Bandgap
- copper tungsten sulfide: 2.1 eV
- LaCu₂Si₂: 0 eV
- copper(II) tantalate: 2.4 eV
- YCuTe₂: 0.6 eV
- Cu0.88Ag0.1InTe2: 0.96 eV
- In2Cu0.9AgTe4: 0.89 eV